{"formula": "B10Pb6O21 (P-1)", "source": "lab-measured", "unit cell": "12.25 Å³ per atom"}
{"formula": "Fe1.8Co0.2MnSi (Fm-3m, L2_1 full Heusler, 300 K)", "source": "lab-measured", "unit cell": "a = 5.661 Å"}
{"formula": "Cs6MnSe4 (P63mc)", "source": "lab-measured", "unit cell": "a = 10.96 Å, c = 8.581 Å"}
{"formula": "TiW (Im-3m)", "source": "lab-measured", "unit cell": "a = 3.186 Å"}